Table 5. Band gap of some solids
Material	$E_g$ (eV)
YbTe	1.8
Rb2TeI6	1.43
InTe	0.22
Mo0.91W0.09Te2	0.98
ZnGaTe2	1.2
CsBi4Te6	0.1